Table 2. Band gap of some solids
Material	E_g (eV)
SrGe3	0
strontium pyrotantalate (Sr2Ta2O7)	4.6
SrPtAs	0
SrLa4Ti4O15	3.82
SrZn2P2	1.7
Sr3Ti2O5F4	3.51
SrCu2As2	0
strontium hexaboride (SrB6)	1.0
Ag2SrGeS4	1.73
SrTmCuS3	2.57